The bandgap of YRuB2 is 0 eV, as it is metallic. LaRu2P2 has a bandgap of 0 eV. It is a metal. Another example is RuGe, with a bandgap of 0.15 eV. Ru2Zr has a bandgap of 0 eV. It is a metal. The bandgap of NbRu3 is 0 eV, as it is metallic. MoRuP is a metallic conductor, and has no bandgap.